KAg2PS4
Band-gap energy: 2.92 eV

BaSF
Band-gap energy: 2.7 eV

Sr2SnS3F2
Band-gap energy: 3.06 eV

ZnBaOS
Band-gap energy: 3.9 eV